Laboratory data

composition	magnetic order (measured)
Mn3Si (Fm-3m, cubic DO3 (ordered Fe3Al type))	antiferromagnetic